The energy gap is 1.23 eV for copper gallium telluride, 0 eV for lanthanum tritelluride (LaTe3), 0.2 eV for PbBi2Te4, 2.5 eV for aluminium telluride, 0 eV for AgTe3 and 0.17 eV for Mn(BiTe2)2.